Consider CsNiCl3, which has a bandgap of about 3.51 eV.

Cs3BAs2 is characterized by a bandgap of about 1.8 eV.

The accepted value for the bandgap of Cs3Sb1.86Bi0.14Cl9 is 2.88 eV.

How wide is the bandgap in CsSn0.66Ge0.34Br3? It's about 1.9 eV.

Cs3Sb0.96Bi1.04Cl9 has a 2.83 eV bandgap.

Cs2AgSbBr6 ($E_g$ = 1.64 eV) is a semiconductor.